Band gap
- hafnium trialuminide: 0 eV
- Al2CdSe4: 2.95 eV